| formula | heat capacity [J/(mol K)], measured |
|---|---|
| MgSiN2 (Pna21, polycrystal, 300 K) | 62 |
| NbAlO4 (C2/m, polycrystal, 273 K) | 99 |
| TiO2 (I41/amd, 298.15 K) | 55 |
| N2O5 (P63/mmc, 298 K) | 143 |
| SiC (P63mc, 6-layer polytype, 298.15 K) | 27 |
| TaC (Fm-3m, 298 K) | 37 |
| Cd2V2O7 (C2/m, 320 K) | 223 |
| ZnCr2O4 (Fd-3m, powder, 298.15 K) | 129 |
| BN (F-43m, 300 K) | 16 |
| LiCl (Fm-3m, 300 K) | 48 |
| Sr (Fm-3m, 298.15 K) | 27 |
| EuPd2As2 (I4/mmm, ThCr2Si2-type, 300 K) | 123 |
| Ti3SiC2 (P63/mmc, polycrystal, 295 K) | 110 |
| HgS (P3121, 298.15 K) | 48 |
| GaP (F-43m, 300 K) | 44 |
| NaUO3 (Pnma, 298.15 K) | 109 |
| ZnCO3 (R-3c, 298.15 K) | 80 |
| MgH2SO5 (C2/c, 298.15 K) | 134 |
| La (P63/mmc, 298.15 K) | 27 |
| Cd (P63/mmc, 298.15 K) | 26 |
| SrZrO3 (Pnma, powder, 298.15 K) | 103 |
| NiO (R-3m, 298.15 K) | 44 |
| ZnS (P63mc, 298.15 K) | 46 |
| AlF3 (R-3c, 298.15 K) | 75 |